Measured properties

compound	value (experimental) [dimensionless ratio (lower bound)]
PbSe (Fm-3m, nanostructure): Lower bound on the ratio of the (110) to the (100) surface energy of bare PbSe: the (110) face costs at least this many times as much as (100). It follows by the Wulff construction from TEM images of 8-10 nm nanocrystals, which turn into cubes with only {100} facets once their ligands are evaporated in vacuum at 120-150 degC	1.41